When SrCo0.8Ni1.2As2 (I4/mmm) is measured, the unit cell is a = 4.07 Å, c = 10.85 Å. When Li0.20Na0.80NbO3 (R3c, 293 K) is measured, the unit cell is a = 5.46 Å, c = 13.74 Å. Researchers measured MnO (Fm-3m) and found that its unit cell is a = 4.45 Å, 11.0 Å³ per atom. Researchers measured KB6H2OF6 (P21/c, 110 K) and found that its unit cell is 11.5 Å³ per atom. Researchers measured Cs2Sn0.25Ti0.75Br6 (Fm-3m, vacancy-ordered double perovskite, cubic) and found that its unit cell is a = 10.72 Å. Researchers measured YbGeAu (Pnma) and found that its unit cell is a = 21.33 Å, b = 4.49 Å, c = 7.71 Å, 20.5 Å³ per atom. When BaP2 (P21/c) is measured, the unit cell is a = 6.37 Å, b = 12.13 Å, c = 7.69 Å. When ZnCu2GeTe4 (I-42m, powder) is measured, the unit cell is a = 6 Å, c = 11.92 Å. When La5Re3CoO16 (P-1, powder) is measured, the unit cell is c = 10.18 Å. Researchers measured NaF (Fm-3m, 298 K) and found that its unit cell is a = 4.62 Å. When KI (Fm-3m) is measured, the unit cell is a = 7.07 Å, 44.1 Å³ per atom. When SrAu (P21/m) is measured, the unit cell is 29.1 Å³ per atom. When Ti0.94Zr0.06C (Fm-3m, rock salt) is measured, the unit cell is a = 4.34 Å. When Cs2U2W2O13 (P21/c, 293 K) is measured, the unit cell is 18.6 Å³ per atom. When TiNiO3 (R-3, 100 K) is measured, the unit cell is a = 5.03 Å, c = 13.77 Å. When CaNiAsHO5 (P212121) is measured, the unit cell is a = 5.92 Å, b = 7.46 Å, c = 8.96 Å, 11.0 Å³ per atom.